PtSb is a metallic conductor, and has no band gap. (NH4)2PtI6 is a semiconductor with a band gap of about 1.36 eV. The band gap of CePt4Ge12 is 0 eV, as it is metallic. Pt has no band gap: it is a metal. Al2Pt has no band gap: it is a metal. PtCo has no band gap: it is a metal. PrSi2 is metallic, so its band gap is 0 eV. Consider Pr2TeO6, which has a band gap of around 3.7 eV. PrMo6S8 has a band gap of 0 eV. It is a metal. The band gap of PrNi5 is 0 eV, as it is metallic.